| Material | Eg (eV) |
|---|---|
| Sc6FeTe2 | 0 |
| cadmium iron oxide | 2.3 |
| ferrous orthotitanate | 2.12 |
| lead hexaferrite | 2.3 |
| LaFe4Sb12 | 0 |
| CaGaSi | 0 |